How wide is the band gap in Bi₂InNbO₇? It's 2.7 eV.

Nb₃Sb is a metal ($E_g$ = 0 eV).

GaNb₄S₈ is a narrow-gap material whose band gap is about 0.13 eV.

BaNb₂P₂O₁₁ has a wider band gap (3.55 eV) than CuNbN₂ (1.3 eV).

Nb₃Ga is metallic, so its band gap is 0 eV.

Take the band gap of diniobium pentoxide (Nb₂O₅) to be about 3.4 eV.

For triniobium octabromide, the band gap is 0.37 eV.

The band gap of Nb₃O₇F (3.39 eV) is narrower than that of Ba₃LaNb₃O₁₂ (4.07 eV).